Ho(FeGe)2 is a metal (E_g = 0 eV). E_g(FeSi) = 0.06 eV. How wide is the band gap in BaFe2Se3? It's approximately 0.25 eV. For Fe1.4Ga0.6O3, the band gap is approximately 2.46 eV. CrFeAs is a metal (E_g = 0 eV). TlFeTe2 has a band gap of 0.42 eV.